Trichromium silicide has no bandgap: it is a metal. Bismuth iron chromium oxide has a wider bandgap (1.5 eV) than chromium antimony triselenide (CrSbSe₃) (0.7 eV). Chromium orthovanadate (CrVO₄) is a semiconductor with a bandgap of 2.6 eV. Chromium germanium carbide (Cr₂GeC) is a metal, with no bandgap. Lanthanum chromium triantimonide (LaCrSb₃) has no bandgap: it is a metal. Nickel chromite is a semiconductor with a bandgap of around 1.8 eV. CoTeO₄ has a bandgap of around 2.42 eV. PuCoGa₅ is a metal (E_g = 0 eV). What is the bandgap of LaCoGe₃? It has none, as it is a metal.